- Ti3Al (P63/mmc): Maximum equilibrium solubility of Fe in Ti3Al at 800 °C, as a share of all atoms, reached at 30.8 at% Al: value (measured) 1.5 at%